Bi2Te1.5S1.5 is known to have a forbidden gap of 0.2 eV. Take the forbidden gap of CaBi2Nb2O9 to be 3.46 eV. Bi2O2(BO2(OH)) has a forbidden gap of 2.85 eV. Bi3Rh has a forbidden gap of 0 eV. It is a metal. For Bi2FeCrO6, $E_g$ = 1.5 eV. Ba5In4Bi5 has a forbidden gap of 0 eV. It is a metal. Consider C8H22N2OBi2I8, which has a forbidden gap of about 1.91 eV. How wide is the forbidden gap in BiI0.3Br0.7? It's 0.2 eV. Cs3Sb1.86Bi0.14Cl9 exhibits a forbidden gap of around 2.88 eV. For Ti3Bi, the forbidden gap is zero.